Table 7. Band gap of some solids
Material	E_g (eV)
PrMo6Se8	0
Lu0.5Pr0.5VO4	3.21